{"formula": "LaSn3 (Pm-3m, 295 K)", "source": "experimental", "elastic constant C11 [GPa]": 70}
{"formula": "Co0.94Fe0.06 (Fm-3m, 298 K)", "source": "experimental", "elastic constant C11 [GPa]": 220}
{"formula": "AlPO4 (P3221)", "source": "experimental", "elastic constant C11 [GPa]": 65}